## K3Sm(AsS4)2 (C2/c, UV/vis/NIR spectroscopy)
Lab-measured results
band gap: 2.2 eV

## Sr3Fe2Cl2O5 (I4/mmm, ellipsometry)
Lab-measured results
band gap: 2.2 eV

## Bi0.5Na0.5TiO3 (R3c, rhombohedral perovskite)
Lab-measured results
band gap: 3.3 eV

## In0.999Se0.999B0.002 (P63/mmc, optical absorption, 300 K)
Lab-measured results
band gap: 1.27 eV

## WO3 (P21/c, powder, monoclinic, UV-Vis diffuse reflectance)
Lab-measured results
band gap: 2.9 eV

## Pb0.932Sr0.068Se (Fm-3m, rock salt, FTIR transmission, 300 K)
Lab-measured results
band gap: 0.45 eV

## Ga5As4P (F-43m, 300 K)
Lab-measured results
band gap: 1.62 eV

## PbI2 (P-3m1, film, optical absorption edge, 295 K)
Lab-measured results
band gap: 2.43 eV

## MoRe0.001Se1.999 (P63/mmc, optical absorption)
Lab-measured results
band gap: 1.12 eV

## MnTe (P63/mmc, film, UV-visible optical transmission)
Lab-measured results
band gap: 1.45 eV

## NiO (Fm-3m, film, rock salt, optical absorption)
Lab-measured results
band gap: 3.79 eV

## CdTe (F-43m, optical transmission cut-on (absorption edge), 300 K)
Lab-measured results
band gap: 1.46 eV

## Cu3AsS4 (Pmn21)
Lab-measured results
band gap: 1.36 eV

## GaN (P63mc, film, wurtzite, contactless electroreflectance, 300 K)
Lab-measured results
band gap: 3.42 eV

## Sn0.94Bi0.06Se (Pnma, nanostructure, diffuse reflectance)
Lab-measured results
band gap: 0.75 eV

## In0.5Ga1.5O3 (C2/m, monoclinic beta-Ga2O3 type (dominant))
Lab-measured results
band gap: 4.55 eV

## In2O3 (Ia-3, photoelectron spectroscopy)
Lab-measured results
band gap: 2.93 eV

## Lu2S3 (R-3c)
Lab-measured results
band gap: 3.2 eV

## ZnS (P63mc, nanostructure, UV-Vis)
Lab-measured results
band gap: 3.57 eV

## AlN (P63mc, film, wurtzite, cathodoluminescence, 10 K)
Lab-measured results
band gap: 6.09 eV

## GeTe (R3m, film, rhombohedral (trigonal ferroelectric), 300 K)
Lab-measured results
band gap: 0.61 eV

## BAs (F-43m, zincblende, UV-Vis transmission)
Lab-measured results
band gap: 1.83 eV

## NiC2(SN)2 (C2/m, powder, diffuse reflectance)
Lab-measured results
band gap: 2.5 eV

## BaLi2SnSe4 (I-42m, powder)
Lab-measured results
band gap: 2.18 eV